Ge10Lu5Rh4
Forbidden gap: 0 eV

CeRhSi2
Forbidden gap: 0 eV